The band gap is 2.5 eV for Li2CdGeSe4, 0.08 eV for Cd2Os2O7, 1.8 eV for CdGeP2 and 2.45 eV for Cs2Cd3Te4.